Table 7. Band gap of some solids
Material	$E_g$ (eV)
europium orthoniobate (EuNbO4)	4.73
Sr2ZnTeO6	4.14
ZnCaOS	3.7
arsenic(III) oxide (As2O3)	4.0
cesium lithium molybdate (CsLiMoO4)	4.2
Pb2BO3Br	3.33
ScV0.4P0.6O4	3.61
LiNb0.11Ta0.89O3	4.01
yttrium manganate	1.28
sodium niobate	3.4